For calcium oxide (CaO), E_g = 7.0 eV. Dicalcium cuprate (Ca₂CuO₃) exhibits a band gap of 1.7 eV. Another example is CaLa₂Ti₃O₁₀, with a band gap of approximately 3.4 eV. Ca₂InSbO₆'s band gap is 4.5 eV.